The valence and conduction bands of ZrIrSb are separated by approximately 1.9 eV. OV3Zr3 has a bandgap of 0 eV. It is a metal. Barium zirconium oxide (BaZrO3) is an insulator. Its bandgap is approximately 5.3 eV. Zirconium(IV) selenide is characterized by a bandgap of around 1.2 eV. The bandgap of IrSiZr is 0 eV, as it is metallic. How wide is the bandgap in Zr2.86N3.52O0.48? It's 1.75 eV. Zr3Al2 has no bandgap: it is a metal. Pb3Zr5 is a metallic conductor, and has no bandgap. What is the bandgap of Zr4Pd2O? It has none, as it is a metal. For OsZrP, the bandgap is zero.